How wide is the bandgap in Pb0.8Sn0.2S? It's 1.22 eV.

Pb₂GeSe₄ exhibits a bandgap of approximately 1.42 eV.

Going from PbTe0.55Se0.35S0.1 to PbFe₂Te₄, the bandgap rises from 0.32 eV to 0.55 eV.

Another example is PbIn₆Te₁₀, with a bandgap of approximately 1.08 eV.

CsPb2Cl3.57Br1.43 exhibits a bandgap of 4.1 eV.

What is the bandgap of Pb₂WO₅ (C2/m)? It is 3.9 eV.

Ta₃Pb is a metal, with no bandgap.

Take the bandgap of CsPbBr2.1Cl0.9 to be around 2.47 eV.

For Pb₅Ge₃O₁₁, the bandgap is 3.2 eV.